Experimental results

Measurements on MgS (Fm-3m, with the zero-point energy taken out) yield a cohesive energy of 4.04 eV per atom.
By experiment, one obtains for V (Im-3m, with the zero-point energy taken out) a cohesive energy of 5.34 eV per atom.